NaSb has a 0.82 eV band gap.

With a band gap of around 3.83 eV, Sr2GaSbO6 is a wide-gap material.

The conduction band of La4FeSb2S10 lies 1.0 eV above its valence band.

Mg3Sb1.4Bi0.6 exhibits a band gap of about 0.27 eV.